Experimental results

Eu(ZnSi)2 (I4/mmm): Néel temperature (antiferromagnetic order of Eu, canted below about 10 K) of unsubstituted EuZn2Si2, the x = 0 end of EuZn2(Si1-xGex)2 by measurement -> value 16 K